Band gap
- ThNi2B2C: 0 eV
- MgTi(NiSb)2: 0.22 eV
- Ni3Mn: 0 eV
- Y2Ni7: 0 eV
- ScNiSb: 0.38 eV
- UNiGa: 0 eV
- nickel disulfide (NiS2): 0.27 eV
- Ca2NiOsO6: 0.33 eV
- La7Ni3: 0 eV
- PrNi5: 0 eV